| Crystal | Eg (eV) |
|---|---|
| Cs2AgTlBr6 | 0.95 |
| CsTl0.9Cl3 | 2.5 |
| thallium(III) oxide (Tl2O3) | 1.4 |
| Tl3TaS4 | 2.6 |
| Tl2Hg3Te4 | 0.9 |
| thallium(I) bromide | 2.68 |